EuZrS₃
Band gap: 1.09 eV

RbCuZrS₃
Band gap: 1.44 eV

ZrS
Band gap: 0 eV

IrSiZr
Band gap: 0 eV